Laboratory data

| composition | unit cell, lab-measured |
|---|---|
| Nd2CuO4 (I4/mmm, powder) | a = 3.943 Å, c = 12.155 Å |